Band gap
- LaS0.813Se0.187F: 2.53 eV
- LaSi₁₀: 0 eV
- AgLaSiS₄ (P21/c): 3.33 eV
- lanthanum(III) iodide (LaI₃): 3.3 eV
- LaPd₂Si₂: 0 eV
- dilanthanum triselenide (La₂Se₃): 2.3 eV